Yttrium monobismuthide is a metal, with no band gap.

It takes about 2.52 eV to lift an electron across the band gap of Cs3Bi1.6Sb0.4Br9.

E_g(SrBiClO2) = 3.5 eV.

For ErV2BiO8, E_g = 2.63 eV.

The accepted value for the band gap of Bi2Te2Se is around 0.3 eV.

The accepted value for the band gap of Bi2Te2.1Se0.9 is approximately 0.33 eV.